The accepted value for the forbidden gap of Na₂CuSbS₃ is 1.8 eV.

It takes 0.47 eV to lift an electron across the forbidden gap of NaSbTe₂.

AgSbO₃ (ilmenite) is known to have a forbidden gap of approximately 2.4 eV.

Consider ZnSb₂O₆, which has a forbidden gap of 3.38 eV.

The forbidden gap of Ba₄SiSb₂Se₁₁ is around 1.43 eV.

CuGaS1.5Se0.5 has a 2.29 eV forbidden gap.